Bi3Rh is a metal, with no band gap. LiGa2Rh has no band gap: it is a metal.